| Compound | Band-gap energy (eV) |
|---|---|
| RbCdCO3F | 5.35 |
| Rb3Ti3P5O20 | 3.54 |